Values from experiment

In the laboratory, K2NaH5C6O7 (P-1, 300 K) shows a unit cell of 11.25 Å³ per atom.